Germanium diarsenide's gap is approximately 1.06 eV.

How wide is the gap in zinc germanium arsenide (ZnGeAs2)? It's 1.15 eV.

The conduction band of B12As2 lies around 3.47 eV above its valence band.

ZrRuAs has no gap: it is a metal.

For LaNi2AsN, the gap is zero.

Arsenic trioxide (E_g = 4.0 eV) is a wide-gap material.

Take the gap of OsAs2 to be 0.9 eV.

UAsSe is metallic, so its gap is 0 eV.

The gap of As0.7P0.3 is 0.28 eV.

Nickel monoarsenide (NiAs) is a metal (E_g = 0 eV).